Experimental results

Experiment gives PrScO3 (Pnma, 298 K) a unit cell of a = 5.78 Å, b = 8.03 Å, c = 5.61 Å, 13.0 Å³ per atom.
Experiments find that Zn0.9Fe0.1Cu2GeSe4 (I-42m) has a unit cell of a = 5.61 Å, c = 11.05 Å.
Experiments find that Tm5Pd2In4 (Pbam, polycrystal, 295 K) has a unit cell of c = 3.58 Å.
Experiment gives HoSi2Ni2 (I4/mmm) a unit cell of a = 3.94 Å, c = 9.53 Å, 14.8 Å³ per atom.
Experiments find that YNiAl3 (Pnma, polycrystal) has a unit cell of b = 4.04 Å.
Experiments find that RhTaO4 (P42/mnm) has a unit cell of a = 4.7 Å.
Experiment gives C7H6N2S (P21/m, 294 K) a unit cell of 10.9 Å³ per atom.
Experiments find that Ga2Te2Cl7 (P21/c, 296 K) has a unit cell of 30.0 Å³ per atom.
Experiment gives Mg0.8736Li0.1264 (P63/mmc) a unit cell of a = 3.2 Å, c = 5.16 Å.
Experiments find that Sr2TbReO6 (P21/c, powder) has a unit cell of b = 5.84 Å.
Experiment gives Fe0.9Co0.1Se (P4/nmm) a unit cell of a = 3.76 Å, c = 5.5 Å.
Experiment gives K2ThN6O18 (P-3, 110 K) a unit cell of a = 13.61 Å, c = 6.64 Å, 13.1 Å³ per atom.
Experiments find that Hf0.04Mo0.96B2 (P6/mmm) has a unit cell of a = 3.05 Å.
Experiments find that Nd0.1Gd0.9AlO3 (Pnma, 295 K) has a unit cell of b = 7.45 Å.
Experiments find that Sn0.98Fe0.02O2 (P42/mnm) has a unit cell of a = 4.75 Å, c = 3.18 Å.
Experiments find that CeCo2Ge2 (I4/mmm, powder, ThCr2Si2-type tetragonal, 300 K) has a unit cell of a = 4.09 Å, c = 10.23 Å.
Experiment gives CdSO5 (P21/c, 150 K) a unit cell of 14.0 Å³ per atom.
Experiments find that Ni2SbTe2 (P63/mmc) has a unit cell of a = 3.9 Å, c = 15.63 Å, 20.6 Å³ per atom.
Experiments find that Tb0.1Y0.9Cu2 (Imma, 300 K) has a unit cell of a = 4.3 Å, b = 6.87 Å, c = 7.29 Å.
Experiment gives K7BaY2B15O30 (R32, 296 K) a unit cell of a = 12.99 Å, c = 15.72 Å, 13.9 Å³ per atom.
Experiment gives RbC4O3N2H4Br (P21/c, 293 K) a unit cell of 13.5 Å³ per atom.
Experiment gives Fe0.7Mn0.3Pt (P4/mmm, 45 nm) a unit cell of c = 3.75 Å.
Experiments find that CdVO3 (Pnma, powder) has a unit cell of a = 5.33 Å, b = 7.52 Å, c = 5.26 Å.
Experiment gives LaCdPO (P4/nmm) a unit cell of c = 9.07 Å.
Experiment gives GdAl8SiAu4 (I4/mmm) a unit cell of a = 5.98 Å, c = 28.63 Å.
Experiments find that C12H8MnN10 (P-1, 293 K) has a unit cell of 12.5 Å³ per atom.
Experiments find that BaLi2Si (Pmmn) has a unit cell of a = 4.68 Å, b = 6.74 Å.
Experiments find that VFeO4 (P-1) has a unit cell of 12.8 Å³ per atom.
Experiment gives KNbF6 (P-4c2) a unit cell of a = 5.18 Å, c = 10.05 Å, 16.9 Å³ per atom.
Experiments find that PrPH5CO7 (P-1, 296 K) has a unit cell of 11.4 Å³ per atom.
Experiment gives YbZn2Sb2 (P-3m1, trigonal CaAl2Si2 type, 173 K) a unit cell of a = 4.44 Å, c = 7.4 Å.
Experiment gives GaCu(CN)4 (P-43m, powder) a unit cell of a = 5.73 Å.